Energy gap
- UPt: 0 eV
- UPS: 0 eV
- UAu2In: 0 eV
- UO2: 2.1 eV
- UIr3: 0 eV
- UIr2Si2: 0 eV
- U3Bi4Ni3: 0.1 eV
- UMn2Ge2: 0 eV
- UPd2Sn: 0 eV
- UAs: 0 eV